NdVO4 (I41/amd, roughly, of the absorption edge, by optical absorption, on a single crystal) | lab-measured | pressure slope of the gap 9 meV/GPa